Laboratory data

compound, source, saturation moment per atom [μB]
"LaCoAsO (P4/nmm, powder, tetragonal ZrCuSiAs-type layered oxypnictide)", experimental, 0.07
GdMn6Sn6 (P6/mmm), experimental, 0.47
"EuO (Fm-3m, film, 4.5 nm)", experimental, 3.4
"Mg0.8Ni0.2Fe2O4 (Fd-3m, 5 K)", experimental, 0.18
"YbCo2Si2 (I4/mmm, along a, 0.05 K)", experimental, 0.28
"Mn0.07Fe2.93O4 (Fd-3m, nanostructure, 5 K)", experimental, 0.59
"ErAl7Fe5 (I4/mmm, 2 K)", experimental, 0.1
"EuFe1.25Ru0.75As2 (I4/mmm, 2 K)", experimental, 1.4